Cu2ZnSn0.3Ge0.7S4 is a semiconductor whose band gap is about 1.98 eV. For Cu2MnSnSe4, Eg = 0.88 eV. Cu2Se and CsCu5S3 have band gaps of 1.2 and 1.41 eV, respectively. Cu3O4V is known to have a band gap of 1.17 eV. What is the band gap of Cu0.735Ga0.71Ge0.285S2? It is about 2.11 eV. The valence and conduction bands of Cu2Te are separated by approximately 1.04 eV. The band gap in Ba3In2O5Cu2S1.5Se0.5 amounts to 1.65 eV. For CuPd, the band gap is zero. Eg(LaGdCuO4) = 1.8 eV.